Magnesium difluoride is characterized by a band gap of 12.2 eV. Indium trifluoride has a 8.2 eV band gap. The band gap of barium fluoride (BaF2) is about 10.59 eV. For LaS0.813Se0.187F, $E_g$ = 2.53 eV. C20H6F12N2S2 has a 2.91 eV band gap. The accepted value for the band gap of zinc nitride fluoride is 2.8 eV. With a band gap of about 13.7 eV, lithium fluoride is an insulator. The conduction band of BaCuSeF lies 3.0 eV above its valence band. The conduction band of Sn3PO4F3 lies 4.31 eV above its valence band. CsIO2F2 is a wide-gap material with a band gap of 4.5 eV.